Sr₃B₆Rh₈ has a band gap of 0 eV. It is a metal. Strontium magnesium tungstate (Eg = 3.6 eV) is a wide-gap material. Sr₃Ir₄Sn₁₃ is a metal (Eg = 0 eV). Sr₂CaMoO₆ and SrLa₂Ti₃O₁₀ have band gaps of 2.7 and 3.14 eV, respectively. Bi₃Sr has no band gap: it is a metal. SrPd₂Bi₂ is metallic, so its band gap is 0 eV. For TaIrSn, the band gap is about 2.4 eV. Tin sesquisulfide (Sn₂S₃) is known to have a band gap of around 1.1 eV. The band gap of UCu₂Sn is 0 eV, as it is metallic.